What is the band gap of CdS (wurtzite)? It is approximately 2.42 eV.

The band gap of CdTeO3 is 3.9 eV.

For Cd2Hg2Br2S2, E_g = 2.41 eV.

Another example is Sr2CdTeO6, with a band gap of 3.8 eV.

For Cu2CdSnSe4, the band gap is approximately 0.94 eV.

The valence and conduction bands of Cd(SbO3)2 are separated by about 3.48 eV.